Gap
- YFeO₃: 2.6 eV
- GdFeO₃: 2.21 eV
- FeSe₂: 0.9 eV
- Fe(IO₃)₃: 2.1 eV
- Sr₂FeNbO₆: 2.06 eV
- Er(FeGe)₂: 0 eV